Band gap
- CuCrO2: 3.2 eV
- RbCdCO3F: 5.35 eV